AgBi(PSe₃)₂ possesses a gap of 1.4 eV. The gap in Ba₂BiInS₅ amounts to around 1.55 eV. Bi₆Fe₂Ti₃O₁₈ is known to have a gap of 2.5 eV. Bi₂O₂(BO₂(OH)) has a gap of about 2.85 eV. Pd₃Bi₂Se₂ is a metal, with no gap. The accepted value for the gap of bismuth thiobromide (BiSBr) is 1.88 eV.